| compound | Vickers hardness [GPa], measured |
|---|---|
| Nb2SnC (P63/mmc) | 3.5 |
| Re7B3 (P63mc) | 16.2 |